Measured properties

Ce2CuBiS5 (Pnma) was studied experimentally, and its unit cell equals a = 11.918 Å, b = 3.96 Å, c = 16.955 Å.

NbTlB2O6 (Pna21) was studied experimentally, and its unit cell equals a = 7.82 Å, b = 7.4 Å, c = 9.46 Å, 13.69 Å³ per atom.

As measured, Nb0.814Rh0.186 (Im-3m) is found to have a unit cell of a = 3.245 Å.

As measured, Th2Pd (I4/mcm) is found to have a unit cell of a = 7.33 Å, c = 5.93 Å.

TbSn1.11Ge0.89 (Cmcm, 120 K) was studied experimentally, and its unit cell equals a = 4.266 Å, b = 16.293 Å, c = 4.062 Å.

As measured, Dy2NiAl4Ge2 (I4/mmm, polycrystal) is found to have a unit cell of c = 19.305 Å.

As measured, Pu5Ir4 (Pnma) is found to have a unit cell of a = 7.245 Å, b = 14.6 Å, c = 7.455 Å, 21.90 Å³ per atom.

GeH (R-3m, 6-layer polytype, powder) was studied experimentally, and its unit cell equals a = 3.97 Å, c = 33.22 Å.

As measured, BaYb2CoO5 (Pnma) is found to have a unit cell of a = 12.138 Å, b = 5.662 Å, c = 7.004 Å, 13.37 Å³ per atom.

As measured, MnS2 (Pa-3) is found to have a unit cell of a = 6.109 Å, 19.00 Å³ per atom.

As measured, SiH12C4O3 (P21/c, 100 K) is found to have a unit cell of 9.08 Å³ per atom.

BaB2O4 (R3c, 123 K) was studied experimentally, and its unit cell equals a = 12.587 Å, c = 12.709 Å, 13.84 Å³ per atom.

YN (Fm-3m) was studied experimentally, and its unit cell equals a = 4.894 Å, 14.65 Å³ per atom.

As measured, Ce3Si2Ni6 (Im-3m) is found to have a unit cell of a = 8.858 Å, 15.80 Å³ per atom.

As measured, MnB (Pnma) is found to have a unit cell of a = 5.58 Å, b = 2.98 Å, c = 4.15 Å.

As measured, RbCeTe2 (R-3m) is found to have a unit cell of a = 4.652 Å.